Plutonium monocarbide (PuC) has no band gap: it is a metal.

Cadmium dibromide is a wide-gap material with a band gap of 4.5 eV.

Another example is bismuth telluride bromide, with a band gap of about 0.62 eV.

CsSnCl2.7Br0.3 has a 2.71 eV band gap.

The band gap of sodium bromide (NaBr) is about 7.5 eV.

Cesium palladium(IV) bromide (Cs2PdBr6) is a semiconductor whose band gap is around 1.6 eV.